Another example is LiZnAs, with an energy gap of 1.51 eV. Cs2SnAs2Se9 has an energy gap of 1.45 eV. CsFe2As2 has an energy gap of 0 eV. It is a metal. AlAs's energy gap is around 2.16 eV.